chromium germanium carbide (Cr2GeC)
Bandgap: 0 eV

chromium niobate
Bandgap: 2.39 eV

cadmium chromium selenide
Bandgap: 1.3 eV

chromium monoboride
Bandgap: 0 eV

copper thiochromite
Bandgap: 0 eV

La2CrO6
Bandgap: 2.39 eV

chromium(III) chloride (CrCl3)
Bandgap: 3.0 eV

YCr6Ge6
Bandgap: 0 eV

cesium antimonide
Bandgap: 1.6 eV

Cs2SnI3.18Br2.82
Bandgap: 1.52 eV